Table 3. Bandgap of some solids
Material	E_g (eV)
Ge0.946Sn0.054	0.61
GeIrLa	0
CsGeB3O7	5.76
Li3Ge3Se6	2.08